What is the band gap of Cu₂SiS₃? It is approximately 2.56 eV. The band gap of copper cobaltite (CuCo₂O₄) is 1.38 eV. The accepted value for the band gap of copper metaborate (CuB₂O₄) is 4.0 eV. BiCuSeO is a semiconductor whose band gap is around 0.8 eV. Take the band gap of copper diphosphide (CuP₂) to be 1.55 eV. Cu0.8Ni0.2 is a metallic conductor, and has no band gap. Cu₂Tl₂SnS₄ is characterized by a band gap of 1.4 eV. CuBi₂O₄ has a 1.75 eV band gap. CuGa₃S₅ is a semiconductor. Its band gap is around 2.4 eV. The accepted value for the band gap of Sr₂GaO₃CuS is 2.43 eV.